Values from experiment

| formula | standard entropy [J/(mol K)], measured |
|---|---|
| CuCl2 (C2/m, 298.15 K) | 108.1 |
| In2S3 (I41/amd, powder, tetragonal, 298.15 K) | 159.6 |
| Al4C3 (R-3m, powder, 298.15 K) | 88.97 |
| K4CaSi6O15 (Pc, powder, ambient-temperature monoclinic polymorph, 298 K) | 524.4 |
| CrF2 (P21/c, 298.15 K) | 86.88 |
| CdSb (Pbca, 298 K) | 95.6 |
| HgS (P3221, at 298 K) | 82.4 |
| LiFePO4 (Pnma, powder, 298.15 K) | 131 |
| K2UO4 (I4/mmm, 298.15 K) | 210.1 |
| NaBF4 (Cmcm, 298.15 K) | 145.3 |
| SiC (P63mc, 6-layer polytype, 298.15 K) | 16.5 |
| Dy2O3 (Ia-3, 298.15 K) | 149.8 |
| BiSI (Pnma, give or take 1.6, at 298 K, by electromotive force measurements) | 139 |
| AgSbSe2 (Fm-3m, 298 K) | 174.6 |
| KSCN (Pbcm, 298.15 K) | 124.3 |
| Na2O2 (P-62m, 298.15 K) | 95 |
| Cr0.4546Te0.5454 (C2/m, 298.15 K) | 42.79 |
| PbO2 (P42/mnm, powder, PbO2-I, 298 K) | 71.79 |
| BaCO3 (Pnma, 298.15 K) | 112.1 |
| BaZrO3 (Pm-3m, polycrystal, 298.15 K) | 126 |
| CaS (Fm-3m, 298.15 K) | 56.5 |
| Na2U(MoO5)2 (P212121, powder, 298.15 K) | 373.1 |
| LaNi5 (P6/mmm, 298.15 K) | 209.9 |
| PbS (Fm-3m, 298.15 K) | 91.2 |